Take the bandgap of YAl3(BO3)4 to be around 7.5 eV.

CuAlSe2 is a semiconductor. Its bandgap is around 2.67 eV.

What is the bandgap of V3Al? It has none, as it is a metal.

Al5C3N possesses a bandgap of 2.2 eV.

Al0.44In0.56P has a 2.33 eV bandgap.

AlNiU is a metal, with no bandgap.